Li2CdGeSe4 is characterized by a band gap of 2.5 eV. The band gap of Li2CoSn3S8 is approximately 1.36 eV.